For Cs₂ZnGe₃Te₈, the bandgap is about 1.07 eV.

How wide is the bandgap in K₂Zn₃Se₄? It's 3.0 eV.

How wide is the bandgap in zinc telluride? It's around 2.26 eV.

Going from Zn0.07Cd0.93S to Na₂ZnSn₂S₆, the bandgap rises from 2.5 eV to 2.71 eV.

The bandgap of LaMgZn₂ is 0 eV, as it is metallic.